Laboratory data

- Fe3Ge (P63/mmc, in size, the intrinsic part, magnetised in the basal plane, at low temperatures, from the Hall resistivity, on a single crystal): anomalous hall conductivity (experimental) 320 S/cm
- Ni (Fm-3m, roughly, in size, the intrinsic part, magnetised along [001], at 5 K, by Hall measurements at varied thickness, on films of 6 to 30 nm): anomalous hall conductivity (experimental) 1100 S/cm